Values from experiment

BeCl2 (Ibam, powder, 298 K) | measured | formation enthalpy -490 kJ/mol
YF3 (Pnma, 298 K) | measured | formation enthalpy -1720 kJ/mol
Cu2FeSnS4 (I-42m, 298.15 K) | measured | formation enthalpy -417.3 kJ/mol
ZrMn2 (P63/mmc, powder) | measured | formation enthalpy -74.1 kJ/mol
FeCl2 (R-3m, powder, 298.15 K) | measured | formation enthalpy -341 kJ/mol
Bi12.5Sm1.5ReO24.5 (Fm-3m, ceramic, cubic delta-Bi2O3 type (defect fluorite), 298.15 K) | measured | formation enthalpy -5759 kJ/mol
TlCuSe2 (I-42d, 298 K) | measured | formation enthalpy -97.91 kJ/mol
ErFeO3 (Pnma, 298.15 K) | measured | formation enthalpy -1400 kJ/mol
FeSi (P213, 298 K) | measured | formation enthalpy -78.6 kJ/mol
TiC (Fm-3m) | measured | formation enthalpy -184 kJ/mol
GeP (C2/m, give or take 0.016, relative to white phosphorus, at 298 K, from the dissociation pressure) | measured | formation enthalpy -24.3 kJ/mol
ZrB2 (P6/mmm, 298 K) | measured | formation enthalpy -323 kJ/mol
ErSb (Fm-3m) | measured | formation enthalpy -226.7 kJ/mol
CeNi5 (P6/mmm, by direct synthesis calorimetry) | measured | formation enthalpy -168 kJ/mol
PtS (P42/mmc, 298 K) | measured | formation enthalpy -81 kJ/mol
BaCl2 (Pnma, 298 K) | measured | formation enthalpy -858.5 kJ/mol
Yb3Si5 (P-62m, 298 K) | measured | formation enthalpy -330 kJ/mol
GdRh2 (Fd-3m, give or take 0.017, by direct synthesis calorimetry) | measured | formation enthalpy -196 kJ/mol
CeNi (Cmcm, powder) | measured | formation enthalpy -60.6 kJ/mol
Na2CrO4 (Cmcm, 298 K) | measured | formation enthalpy -1342 kJ/mol
RuAl (Pm-3m) | measured | formation enthalpy -109 kJ/mol
LaGa2 (P6/mmm, 298.15 K) | measured | formation enthalpy -207 kJ/mol
NiSi2 (Fm-3m) | measured | formation enthalpy -87.7 kJ/mol
NaHg (Cmcm, 291 K) | measured | formation enthalpy -46.02 kJ/mol